NiGa₂S₄
Band gap: 1.5 eV

UGa₅Ni
Band gap: 0 eV

YSi₃Ni
Band gap: 0 eV

NiHf₂
Band gap: 0 eV

NiAl₂O₄
Band gap: 3.34 eV

Ni
Band gap: 0 eV